Band gap
- Cd(SbO3)2: 3.48 eV
- Cd4GeS6: 2.52 eV
- CdGa2S4: 3.44 eV
- Cd0.99Be0.01Te: 1.53 eV